Ga1.2In0.8O3
Bandgap: 3.82 eV

InSb2S4Cl
Bandgap: 1.8 eV

InI3 (P21/c)
Bandgap: 2.71 eV

In0.99Ga0.01As
Bandgap: 0.41 eV

CuIn5Se8
Bandgap: 1.32 eV

Zn3In2S6
Bandgap: 2.81 eV